CsSnBr2.01Cl0.99
Band gap: 2.1 eV

Cs2SnI3.18Br2.82
Band gap: 1.52 eV

CdBr2
Band gap: 4.5 eV

Cs2NaY0.997Ce0.003Br6
Band gap: 6.16 eV